According to lab measurements, EuGe3Ir (I4mm) has a saturation moment per atom of 1.4 μB. In the laboratory, HoMn6Sn6 (P6/mmm, 10 K) shows a saturation moment per atom of 0.2508 μB. According to lab measurements, Fe0.2Ni0.8 (Fm-3m) has a saturation moment per atom of 1.03 μB. According to lab measurements, Rh2MnGe (Fm-3m) has a saturation moment per atom of 1.155 μB. In the laboratory, CuCr2S4 (Fd-3m, thiospinel) shows a saturation moment per atom of 0.7143 μB. In the laboratory, La0.6Pb0.4MnO3 (R-3c) shows a saturation moment per atom of 0.64 μB. In the laboratory, TiAl0.5Si0.5Co2 (Fm-3m, 5 K) shows a saturation moment per atom of 0.3 μB. In the laboratory, CeCo4Ga (P6/mmm, 4 K) shows a saturation moment per atom of 0.3667 μB. In the laboratory, GaV4Se8 (R3m, rhombohedral distorted lacunar spinel, 1.8 K) shows a saturation moment per atom of 0.06538 μB. According to lab measurements, Zn0.09Fe2.91O4 (Fd-3m, 5 K) has a saturation moment per atom of 0.5772 μB. According to lab measurements, MnCo1.9Ir0.1Si (Fm-3m, 1.8 K) has a saturation moment per atom of 1.175 μB. According to lab measurements, TbNiAl2 (Cmcm, polycrystal, 2 K) has a saturation moment per atom of 1.755 μB. In the laboratory, NaGdS2 (R-3m, in the basal plane) shows a saturation moment per atom of 1.725 μB. In the laboratory, NbGaCo2 (Fm-3m, 5 K) shows a saturation moment per atom of 0.4525 μB. In the laboratory, MnCo0.1Fe1.9Si (Fm-3m, 3 K) shows a saturation moment per atom of 0.675 μB. According to lab measurements, YbAlO3 (Pnma, 2 K) has a saturation moment per atom of 0.76 μB. According to lab measurements, BaYMn2O5 (P4/nmm, powder) has a saturation moment per atom of 0.1056 μB. In the laboratory, DySb (Fm-3m, tetragonally distorted rocksalt, field-induced ferromagnetic, 1.8 K) shows a saturation moment per atom of 5 μB. In the laboratory, TbMn6Sn6 (P6/mmm, powder, 4.2 K) shows a saturation moment per atom of 0.2846 μB. According to lab measurements, Ba3CoSb2O9 (P63/mmc, in the basal plane, 1.3 K) has a saturation moment per atom of 0.1287 μB. In the laboratory, AlVFeMn (Fm-3m, polycrystal, 3 K) shows a saturation moment per atom of 0.21 μB. In the laboratory, Co(ReO4)2 (P-3m1, powder, 2 K) shows a saturation moment per atom of 0.1818 μB. According to lab measurements, EuPdPb (Pnma, powder, 3 K) has a saturation moment per atom of 2.133 μB. In the laboratory, TbPd2P2 (I4/mmm, 2 K) shows a saturation moment per atom of 1.8 μB. In the laboratory, SmScGe (I4/mmm) shows a saturation moment per atom of 0.06667 μB. In the laboratory, Fe2O3 (Pna21, nanostructure, 5 K) shows a saturation moment per atom of 0.09378 μB. According to lab measurements, CoFeMnSi (F-43m, quaternary Heusler, Y-type (LiMgPdSn)) has a saturation moment per atom of 0.925 μB. According to lab measurements, FePd3 (Pm-3m) has a saturation moment per atom of 1.147 μB. In the laboratory, NiFe2O4 (Fd-3m, film, inverse spinel, 5 K) shows a saturation moment per atom of 0.2857 μB. In the laboratory, YMn6Sn4Ge2 (P6/mmm, hexagonal, Ge on 2c, 1.8 K) shows a saturation moment per atom of 0.9846 μB. According to lab measurements, YCo2.5Cu1.5B (P6/mmm) has a saturation moment per atom of 0.06667 μB. In the laboratory, TbNi4B (P6/mmm, polycrystal) shows a saturation moment per atom of 1.05 μB.